Values from experiment

composition	value (experimental) [% of V sites]
Mg3V2O8 (Cmce, powder): Approximate solubility limit of Nb on the V site of Mg3V2O8 fired in air at 1423 K, as the share of V atoms replaced; with more Nb the cell stops growing and MgNb2O6 separates	4